Mg0.27Zn0.73O has a wider forbidden gap (3.92 eV) than Bi4Br3IO4 (2.02 eV). The forbidden gap of ScV0.5P0.5O4 is around 3.46 eV. Rb2Ba(MoO4)2's forbidden gap is 4.4 eV. Ca2FeOsO6 has a forbidden gap of 1.2 eV. PrFeO3 possesses a forbidden gap of about 1.99 eV.